Table 9. Band gap of some solids
Material	E_g (eV)
LiVO₃	3.1
LiYF₄	10.3
LiAlB₁₄	1.82
LiBr	7.6
LiGaGe₂Se₆	2.64
Li₂HgGeSe₄	2.27